Table 7. Band-gap energy of some solids
Material	E_g (eV)
La₃Ru₈B₆	0
LaNbO₄	4.35
LaCrGe₃	0
LaPt₂Si₂	0